AuTeI
Band gap: 0.9 eV

silver bismuth ditelluride (AgBiTe2)
Band gap: 0.3 eV

ditellurium iodide (Te2I)
Band gap: 0.69 eV

AgTe
Band gap: 0.73 eV

Bi2TeO5
Band gap: 3.21 eV

nickel ditelluride (NiTe2)
Band gap: 0 eV

SnSe0.8Te0.2
Band gap: 0.6 eV

chromium(II) telluride (CrTe)
Band gap: 0 eV

zinc gallium telluride
Band gap: 1.35 eV

tantalum tetratelluride (TaTe4)
Band gap: 0 eV